It takes 2.2 eV to lift an electron across the energy gap of K2CdSnS4. The energy gap of Rb2Sn4S9 is 2.56 eV. For Tl2Sn(AsS3)2, E_g = 1.68 eV. What is the energy gap of gadolinium stannate (Gd2Sn2O7)? It is 4.9 eV. Another example is zinc tin arsenide, with an energy gap of 0.7 eV. Ti(SnO2)2 (E_g = 1.5 eV) is a semiconductor. LiLa3SnS7 is known to have an energy gap of about 2.4 eV. How wide is the energy gap in Gd2SnSe5? It's around 1.7 eV. Mn3Sn is a metal (E_g = 0 eV). SnSe0.67S0.3I0.03 (E_g = 0.97 eV) is a semiconductor.